Cs2SnBr4.25Cl1.75 is a wide-gap material with an energy gap of 3.33 eV.

For Gd3WO6Cl3, E_g = 3.65 eV.

E_g(CsPbBr2.7Cl0.3) = 2.36 eV.

Take the energy gap of TlHgCl3 to be 2.74 eV.